strontium niobium oxynitride
Gap: 1.8 eV

NbAgSe₂O₇
Gap: 3.12 eV

niobium-germanium (Nb₃Ge)
Gap: 0 eV

Zr0.75Nb0.25B2
Gap: 0 eV

Nb₅Ge₃
Gap: 0 eV

Sr₂GaNbO₆
Gap: 3.8 eV

Nb₃Te₄
Gap: 0 eV

Nb₃B₂
Gap: 0 eV

niobium disilicide
Gap: 0 eV

Nb₃B₄
Gap: 0 eV